Measured properties

| composition | hyperfine field [T], measured |
|---|---|
| YbMnO3 (P63cm, on the 4b site, the larger of two, at 1.35 K, by Mössbauer spectroscopy, on a polycrystal, for Yb) | 180 |
| EuFe2As2 (I4/mmm, an average over iron's spin-density wave, at 4.2 K, by Mössbauer spectroscopy, on a powder, for Fe) | 8.1 |